Band-gap energy
- Al0.25Ga0.25In0.5P: 2.25 eV
- Ag1.5Cu1.5PS4: 2.37 eV